Consider Cs2Au2Br6, which has a forbidden gap of 1.6 eV.

The accepted value for the forbidden gap of lithium cesium molybdate (CsLiMoO4) is approximately 4.2 eV.

Cs(SbS2)2 is known to have a forbidden gap of about 2.05 eV.

For CsCu5S3, E_g = 1.41 eV.